{"formula": "FeSi (P213): Logarithmic volume derivative d ln Eg/d ln V of the zero-temperature energy gap of FeSi (62 meV at zero pressure) under hydrostatic pressure up to 12 kbar, from an activation-model fit to the measured magnetic susceptibility; negative means the gap widens on compression", "source": "measured", "value [dimensionless (d ln Eg / d ln V)]": -10.8}